Measured properties

AlHO2 (Pmn21, 295 K): Lattice constant along the octahedral chains (c in P21nm, a in standard Pmn21) at 5.27 GPa, down from 2.8278 A at ambient pressure by measurement -> value 2.8107 A
Cu (Fm-3m, nanostructure): Lattice constant c of copper in the hexagonal close-packed (2H, P63/mmc) structure instead of fcc, in nanocrystals about 63 nm across by measurement -> value 4.21 A
FeNi (P4/mmm): Mean distance from a substitutional Ge atom to its 12 nearest Fe/Ni neighbours in L1_0 FeNi (meteoritic tetrataenite with 0.21-0.92 wt% Ge), by Ge K-edge EXAFS, uncertainty 0.005 A. In the same sample the mean nearest-neighbour distance is 2.5170 A around Ni and 2.534 A around Fe. Whether Ge replaces Ni or Fe was not determined by measurement -> value 2.524 A
Bi2Te2S (R-3m, polycrystal): In-plane lattice constant of the sqrt7 x sqrt7 supercell (sqrt7 times the simple cell's a) of iodine-doped tetradymite Bi2(Te1.857S1.142)1-xIx at nominal x = 0.01, against 11.2198 A undoped by measurement -> value 11.221 A
Ru (Fm-3m): Lattice constant a of bulk Ru in the hcp structure, its stable form, instead of fcc by measurement -> value 2.7058 A
Ba2MnWO6 (Fm-3m, powder, 295 K): Mean Ba–(O/N) distance, averaged over the disordered anion site, with N replacing 1.58 of the 6 O atoms per formula unit; longer than the Ba–O distance of 2.903 Å in undoped Ba2MnWO6 by measurement -> value 2.917 A
BaTiO3 (Pm-3m, film, 48 nm): Out-of-plane cell length of the BaTiO3 layers in a (001) (BaTiO3)1/(SrTiO3)1 superlattice on SrTiO3, taken from X-ray peaks with the SrTiO3 layers assumed to keep their bulk spacing (bulk tetragonal BaTiO3 has c = 4.038 A) by measurement -> value 4.149 A
FeSe2 (Pnnm, (Pnnm setting): Lattice constant b (Pnnm setting) of marcasite-type FeSe2 compressed by a quasi-hydrostatic (not uniaxial) pressure of 8.1 GPa at room temperature, down from 5.787 A at ambient pressure by measurement -> value 5.667 A
AgHgSI (Pmma, 293 K): Hg(2)-halogen distance (four equal bonds) at the Br-substituted I(1) site in AgHgS(I0.75Br0.25), averaged over that site's 54% I and 46% Br by measurement -> value 3.3986 A
La2NiO4 (Cmce, film, 12 nm, 300 K): Lattice constant along the long stacking axis, normal to the NiO2 planes, under nominal +1.0% tensile biaxial strain in those planes (on SrTiO3, pseudo-tetragonal a = 3.905 Å against the source's bulk 3.868 Å) by measurement -> value 12.62 A
Ta5Si3 (I4/mcm): Lattice constant a of Ta5Si3 in its high-temperature tetragonal W5Si3-type form (I4/mcm) by measurement -> value 9.892 A
CaMoO4 (I41/a): Lattice constant a of scheelite CaMoO4 under a hydrostatic pressure of 1.30 GPa, down from 5.222 A at ambient pressure by measurement -> value 5.1996 A